Values from experiment

composition, source, elastic constant C22 [GPa]
LiAl(SiO3)2 (C2/c), experimental, 231